Al2NpPd5
Gap: 0 eV

Ca3Pd4Bi8
Gap: 0 eV

Cu3Pd
Gap: 0 eV

palladium monosulfide (PdS)
Gap: 1.6 eV